AgSbO3 (ilmenite) is a semiconductor. Its band gap is 2.4 eV. GeO2 (rutile) (Eg = 4.68 eV) is a wide-gap material. Another example is KTa0.5Nb0.5O3, with a band gap of 3.6 eV. For CdFe2O4, Eg = 2.3 eV. Take the band gap of Pb2VO2(SeO3)2Cl to be 2.41 eV. The valence and conduction bands of Sr3Ti2O7 are separated by approximately 3.2 eV. Sr2InO3CuS's band gap is approximately 2.29 eV. For Be0.6Zn0.4O, the band gap is 5.01 eV. Li0.062Ni0.938O exhibits a band gap of about 3.89 eV. Another example is KY(WO4)2, with a band gap of approximately 4.3 eV.